Experimental results

| composition | value [eV], lab-measured |
|---|---|
| GaSe (P-6m2, 295 K): Height above the valence band maximum of the deeper level tentatively assigned to the gallium vacancy (second charge state), from a sub-gap optical absorption threshold at 295 K in electron-irradiated GaSe | 0.61 |
| AlCuS2 (I-42d): Photon energy of the higher of two strong absorption bands that Fe doping adds inside the gap of CuAlS2, assigned to charge transfer involving Fe 3d orbitals (Fe amount and site not stated in the abstract) | 2 |
| CaF2 (Fm-3m, 10 K): Photon energy of the first Cd2+ absorption band in CaF2 with an estimated 0.1-0.3 mol% Cd on Ca sites, at 10 K; it lies below the host exciton edge and is assigned to transitions from the top of the F valence band to the empty Cd 5s level | 9.25 |
| GeO2 (P42/mnm): Photon energy above which sub-gap optical absorption appears in brown, flux-grown rutile GeO2 holding about 0.5 at.% Mo, below its 4.6 eV direct gap; the authors link it to Mo impurity states, though the analysed crystals also held 2.6 at.% Ga | 3.5 |
| MoSe2 (P63/mmc, film, 13.8 nm): Energy of the A-exciton absorption peak (direct transition) of a two-period MoSe2/WSe2 superlattice, each block about five layers thick; five-layer MoSe2 alone has 1.57 eV and WSe2 alone 1.66 eV | 1.57 |
| Ag (P63/mmc): Unscreened Drude plasma energy of ordinary fcc silver, the phase after the change from hexagonal to fcc (absolute value, +/-0.2 eV, not a difference; hexagonal silver was not measured) | 8.9 |
| AlNi (Pm-3m): Binding enthalpy between an isolated In atom on an Al site of B2 NiAl (trace In, dilute limit) and a Ni vacancy in its first neighbour shell; positive means attraction. Lower end of the measured range of 0.18 to 0.24 eV | 0.18 |
| ZrO2 (Fm-3m): Band gap of ZrO2 in the monoclinic P21/c structure (the gap itself, not a difference), from a direct-gap extrapolation over absorption coefficients of 25-70 per micrometre. The same study's lower value for the cubic fluorite phase, stabilized with yttria, is 6.1 eV, so the monoclinic gap is the smaller | 5.83 |
| ZnSe (F-43m): Height of the localized level of Te on a Se site above the valence band edge of ZnSe (approximate; positive is into the gap), from a band-anticrossing fit to measured gaps of ZnSe1-xTex | 0.1 |
| Ga2O3 (R-3c, film): Depth below the conduction-band minimum (positive = deeper in the gap) of the deep trap that the authors associate with the oxygen vacancy in proton-irradiated corundum alpha-Ga2O3: Ec - 1.4 eV | 1.4 |
| CuSbS2 (Pnma, nanostructure): Indirect band gap of thick CuSbS2 platelets, 25-50 nm thick (the gap itself, not a shift; platelets 1-5 nm thick give 1.44 eV) | 1.51 |
| Zn(InSe2)2 (I-42m, film): Indirect optical gap common to nanocrystalline ZnIn2Se4 films 500 to 790 nm thick: their refractive and absorption indices did not change with thickness over this range, so one gap (not a shift) is given for all | 1.76 |
| Cu2O (Pn-3m, film): Optical (Tauc, direct forbidden) band gap of a 130 nm Cu2O film after implanting 5e14 Cr ions per cm2 at 10 keV into its top 26 nm or so, without annealing; up from 1.91 eV in the unimplanted film, which also held some metallic Cu | 2.04 |
| CaF2 (Fm-3m): Activation energy for reorientation of the tetragonal centre (Gd3+ on a Ca site paired with an interstitial F-) in Gd-doped CaF2 | 0.396 |
| GaCuO2 (R-3m, film): Height above the valence-band top of a new state, attributed to a defect level, seen in CuGaO2 with 20% of the Ga (not Cu) replaced by Cr | 0.17 |
| AlN (P63mc, film, 300 K): Single bowing parameter b of the room-temperature absorption edge (E perpendicular to c) of wurtzite Al(1-x)In(x)N, in E = (1-x) 6.24 eV + x 0.675 eV - b x(1-x); positive b means the edge lies below the linear interpolation. Fitted to strain-corrected films with x = 0.14 to 0.24 together with earlier In-rich data; uncertainty 0.36 eV, and a composition-dependent b fits better | 5.36 |